Table 5. Energy gap of some solids
Material	Eg (eV)
PdPS	1.4
ScPdSb	0.23
La₃Pd₅Si	0
P₂Pd₃S₈	2.12
Nb₂PdS₅	0
ErPdSb	0.28
Li₂Pd₃B	0
La₃Pd₄Si₄	0
CePdIn	0
PdPAs	0.45